[lab-measured] Mn(CrS2)2 (Fd-3m, 1.8 K): saturation moment per atom = 0.1757 μB
[lab-measured] GdScGe (I4/mmm): saturation moment per atom = 2.333 μB
[lab-measured] NdFeNi4 (P6/mmm, 4.2 K): saturation moment per atom = 1.217 μB
[lab-measured] Fe3Ge (Fm-3m): saturation moment per atom = 1.323 μB